Table 8. Band gap of some solids
Material	Eg (eV)
Gd4Sb3	0
Cs3(Sb0.43Bi0.57)2Br9	2.11
TmSbPd	0.09
InSbSe3	1.1
NiMnSb	0
AlSb	1.6
Cs3Bi1.2Sb0.8Br9	2.47
TlSbSe2	0.82
Sb2Se3	1.2
SbTa3	0